Reported measurements

TePb (Fm-3m): Increase of the band gap of Pb1-xMnxTe per 1 mol% MnTe (1% of Pb replaced by Mn), lower end of the reported range of 38 to 48; positive means the gap widens by measurement -> value 38 meV per mol% MnTe
TePb (Fm-3m): Increase of the band gap of Pb1-xMnxTe per 1 mol% MnTe (1% of Pb replaced by Mn), upper end of the reported range of 38 to 48; positive means the gap widens by measurement -> value 48 meV per mol% MnTe